AsP is known to have a forbidden gap of about 0.23 eV. Pb₂As₂S₅ and AgHgAsS₃ have forbidden gaps of 1.64 and 1.9 eV, respectively. As₂O₃ has a forbidden gap of around 4.0 eV. The forbidden gap of AsRh is 0 eV, as it is metallic. The forbidden gap of BaPd₂As₂ is 0 eV, as it is metallic.